Some typical values of the energy gap are 0 eV for Ti₃Co and 3.3 eV for Bi0.5Na0.5TiO3.